| compound | Poisson's ratio, lab-measured |
|---|---|
| LiI (Fm-3m, 300 K) | 0.26 |
| Mo2C (Pbcn) | 0.26 |